For Tl₂Hg₃Te₄, the band gap is 0.9 eV. Silver bismuth ditelluride (AgBiTe₂)'s band gap is 0.3 eV.